Consider AlH3, which has a band gap of 3.72 eV. AlMo3 is a metallic conductor, and has no band gap. The valence and conduction bands of CaGdAlO4 are separated by around 4.5 eV. The valence and conduction bands of Al5C3N are separated by 2.2 eV.